Table 3. Band gap of some solids
Material	$E_g$ (eV)
Cs₄PbCl₆	4.37
CsPbBrCl₂	2.88
CsTl0.84Cl3	2.5
Cs2WO1.3Cl4.7	1.35
Cs₂Te	3.3
CsBr	7.3